For K0.8Ti1.73Li0.27O4, the band gap is approximately 3.79 eV.

KCa2Fe4As4F2 has no band gap: it is a metal.